Gd2SO2 exhibits an energy gap of 4.6 eV. Bi4O5I2 is a semiconductor whose energy gap is about 2.18 eV.